Forbidden gap
- BiZn₂VO₆: 2.4 eV
- LaGdCuO₄: 1.8 eV
- Sr₂ZnO₂Cl₂: 3.66 eV
- Si₃(BiO₃)₄: 4.35 eV